| Crystal | Band-gap energy (eV) |
|---|---|
| BiMn2O5 | 1.2 |
| MnCd4Te5 | 1.72 |
| Mn5SiB2 | 0 |
| lutetium manganite (LuMnO3) | 1.1 |